HfRe2 has a bandgap of 0 eV. It is a metal.

BaHfN2 has a bandgap of around 2.17 eV.

GeHfIr is metallic, so its bandgap is 0 eV.

SmHfO2N is characterized by a bandgap of 2.85 eV.